Values from experiment

[measured] Hf2Ge (I4/mcm, polycrystal): unit cell = a = 6.595 Å
[measured] CaTiO3 (Pnma, powder, orthorhombic perovskite, Pnma setting, 200 K): unit cell = a = 5.428 Å, c = 5.366 Å